E_g(NaH₄C₃N₃O₄) = 5.06 eV. Tantalum mononitride is a metallic conductor, and has no bandgap. The accepted value for the bandgap of Ca₅Sb₂(NH)₂ is about 1.88 eV. Another example is sodium nitrite (NaNO₂), with a bandgap of around 3.14 eV. It takes 4.96 eV to lift an electron across the bandgap of Rb₂HC₃N₃O₃. How wide is the bandgap in Mg0.457Mn0.543SiN2? It's approximately 3.6 eV.